It takes 1.43 eV to lift an electron across the band gap of Cu2GeS1.8Se1.2. For GaSe0.7Te0.3, the band gap is approximately 1.79 eV.